Na2MoO4 is a wide-gap material. Its band gap is approximately 4.57 eV. Zn3Ta2O8 is known to have a band gap of 4.5 eV. Cs2HgSe2(H2O)2 has a 2.4 eV band gap. What is the band gap of Ga(IO3)3? It is 3.94 eV. Sr0.95Ti0.95Cu0.05O3 is a wide-gap material whose band gap is about 3.27 eV. Consider CsNbWO6, which has a band gap of 3.5 eV.